The band-gap energy is 2.54 eV for CsCdYSe3, 0 eV for Y3Os4Ge13, 6.1 eV for SrY2O4, 0 eV for Pt2Si2Y, 4.9 eV for BaYSi4N7 and 0 eV for YC2.